Table 3. Band gap of some solids
Material	$E_g$ (eV)
CoSc	0
ScNbO4	4.8
ScBr3	3.5
ScMo6S8	0
PtSc	0
CuScO2	3.5